For magnesium thioaluminate, the energy gap is about 4.14 eV. What is the energy gap of calcium magnesium nitride? It is around 3.2 eV.